{"formula": "BaTiO3 (Pm-3m, polycrystal): Ferroelectric ordering temperature (diffuse transition from cubic paraelectric to rhombohedral, permittivity maximum on cooling) of BaTiO3 with 20% of the Ti replaced by Sn", "source": "experimental", "value [degC]": -36}
{"formula": "LaNbO4 (C2/c, polycrystal): Temperature of the ferroelastic transition from monoclinic fergusonite (below) to tetragonal scheelite (above) in LaNbO4 with 20% of Nb replaced by Sb; about 500 °C without Sb", "source": "experimental", "value [degC]": 191}
{"formula": "InCuSe2 (I-42d, nanostructure): Temperature up to which metastable wurtzite-type CuInSe2 nanoparticles (hexagonal Se stacking, P63mc subcell with a Cu/In superstructure) persist on heating; above it they start to transform into the stable chalcopyrite phase (a kinetic limit, not an equilibrium transition)", "source": "experimental", "value [degC]": 400}
{"formula": "Hf (P63/mmc): Approximate temperature of the hcp (alpha) to bcc (beta) transition in Hf with 70-80 at.% of its atoms replaced by Ti, lowered from about 1740 degC in pure Hf", "source": "experimental", "value [degC]": 800}
{"formula": "VO2 (P42/mnm, film): Monoclinic-to-rutile (insulator-to-metal) transition temperature on heating of VO2 with 4 at% La replacing V (undoped film: 79.9 degC)", "source": "experimental", "value [degC]": 75.9}
{"formula": "CsCl (Fm-3m): Temperature of the transition between the CsCl-type (Pm-3m) and rock-salt (Fm-3m) phases in CsCl with 2 mol% KCl: lower end of the 440-450 °C range from early thermal analysis. K lowers the transition; the early work put pure CsCl near 455 °C, against an accepted 470 °C", "source": "experimental", "value [degC]": 440}
{"formula": "Fe3Pt (Pm-3m): Curie temperature of chemically ordered (L12) Fe3Pt, below which the Fe spins order ferromagnetically (all parallel)", "source": "experimental", "value [degC]": 137}
{"formula": "TiPd (Pmma): Austenite finish temperature (orthorhombic B19 to cubic B2, on heating) with 4 at.% Co in place of Pd (Ti50Pd46Co4), down from 587 degC in undoped TiPd", "source": "experimental", "value [degC]": 493}
{"formula": "TiPd (Pmma, polycrystal): Austenite finish temperature (orthorhombic B19 to cubic B2, on heating) of undoped Ti50Pd50, the reference for Zr replacing Ti", "source": "experimental", "value [degC]": 550}
{"formula": "Pt (Fm-3m, polycrystal): Temperature below which Pt with about 50 at.% Ag forms a chemically ordered phase of alternating Ag and Pt {111} planes (assigned as L1_1, CuPt type); above it the phase gives way to two disordered fcc solid solutions, one Ag-rich and one Pt-rich", "source": "experimental", "value [degC]": 803}
{"formula": "BaTiO3 (Amm2, polycrystal): Ferroelectric Curie temperature (polar order lost at the tetragonal-to-cubic transition, above the orthorhombic range) with 1.5% of Ti replaced by Ru, down from 120 °C quoted for pure BaTiO3", "source": "experimental", "value [degC]": 110}
{"formula": "TiPt (Pmma): Martensite start temperature (cubic B2 to orthorhombic B19, on cooling) of TiPt with 10% of the Pt replaced by Co (Ti50Pt45Co5), down from 989 degC in undoped TiPt", "source": "experimental", "value [degC]": 913}